Laboratory data

formula	value (measured) [at.% Co]
Ru (P63/mmc, film, 18 nm, 298 K): Co content at which magnetic order sets in at room temperature when Co replaces Ru in hcp Ru-Co alloy films; films with less Co than this show no magnetic order at 298 K	60